Table 7. Bandgap of some solids
Material	E_g (eV)
BaBi4Ti4O15	3.3
ZrTiO4	3.65
Sr2TiO4	3.52
Ti4Co2O	0
CoTiO3	2.25
Bi3TiNbO9	3.1